The band gap of UNi2Si2 is 0 eV, as it is metallic. NiCl2 has a 4.7 eV band gap. HfNiSn's band gap is 0.49 eV. Ne ($E_g$ = 21.58 eV) is an insulator. The band gap of NdInO3 is about 4.13 eV. B4NdRh4 has a band gap of 0 eV. It is a metal.